Measured properties

## SrCuSb (P63/mmc, at room temperature, by ultrasonic pulses, on a polycrystal)
Experimental results
longitudinal speed of sound: 4.24 km/s